Experiment gives Ti2SC (P63/mmc, polycrystal, 298 to 1473 K) a linear thermal expansion coefficient of 9.3 10⁻⁶/K.

Experiments find that UCoAl (P-62m, 300 K) has a linear thermal expansion coefficient of 13.3 10⁻⁶/K.

Experiments find that Ni3V2O8 (Cmce, powder, along c, 299 to 873 K) has a linear thermal expansion coefficient of 8.656 10⁻⁶/K.

Experiments find that Al2O3 (R-3c, ceramic, corundum, 300 K) has a linear thermal expansion coefficient of 5.44 10⁻⁶/K.